Y2FeC4
Energy gap: 0 eV

Rh3Y
Energy gap: 0 eV

Pt3Y7
Energy gap: 0 eV

Rh3Si5Y2
Energy gap: 0 eV

Y3Ni
Energy gap: 0 eV

YCrB4
Energy gap: 0.2 eV

yttrium vanadate
Energy gap: 3.7 eV

YGeAu
Energy gap: 0 eV

Ir3Si5Y2
Energy gap: 0 eV

yttrium sesquioxide
Energy gap: 5.6 eV